Measured properties

As measured, Zr0.463Nb0.537C (Fm-3m) is found to have a Young's modulus of 445 GPa.
As measured, CeO2 (Fm-3m, polycrystal) is found to have a Young's modulus of 215 GPa.